[experimental] C8H36B6CrO2 (P21/c, 153 K): unit cell = a = 7.076 Å, b = 16.985 Å, c = 7.985 Å
[experimental] LiNbWO6 (P-421m): unit cell = a = 4.682 Å, c = 9.275 Å, 11.29 Å³ per atom
[experimental] CaNdAlO4 (I4/mmm): unit cell = c = 12.124 Å
[experimental] BaSi2O5 (C2/c): unit cell = 15.19 Å³ per atom
[experimental] SiPb2Se4 (P21/c): unit cell = 27.97 Å³ per atom
[experimental] Hg4BiS2Cl5 (P21): unit cell = a = 8.009 Å, b = 10.455 Å, c = 8.751 Å
[experimental] C8H11N5 (P-1, 173 K): unit cell = 9.57 Å³ per atom
[experimental] K2GeF6 (P63mc): unit cell = a = 5.71 Å, c = 9.27 Å